Ag2CdSiS4
Bandgap: 2.56 eV

BaCdGeS4
Bandgap: 2.58 eV

Zn0.83Cd0.17Se
Bandgap: 2.49 eV

CdCl2
Bandgap: 6.4 eV